Reported measurements

## Y1.9Zn0.1Ru2O7 (Fd-3m)
Experimental results
unit cell: a = 10.13 Å